[measured] As8S9 (P2/c): unit cell = 24.85 Å³ per atom
[measured] AgCNO (P21/m, powder): unit cell = a = 5.474 Å, b = 6.378 Å, c = 3.417 Å
[measured] Y2B3C2 (Cmmm): unit cell = a = 3.405 Å, b = 13.765 Å, c = 3.631 Å, 12.16 Å³ per atom
[measured] KNb4O5F (P4/mmm): unit cell = a = 4.155 Å, c = 8.377 Å, 13.15 Å³ per atom